Laboratory data

compound	unit cell (measured)
In1.012Pd2.42Cu0.568 (I4/mmm)	a = 4.123 Å, c = 7.236 Å